Consider K0.5Bi0.5TiO3, which has a gap of 3.01 eV.

With a gap of 2.75 eV, Bi2GaNbO7 is a semiconductor.

It takes 2.82 eV to lift an electron across the gap of Ca4Bi6O13.

Take the gap of BaBiTe3 to be approximately 0.26 eV.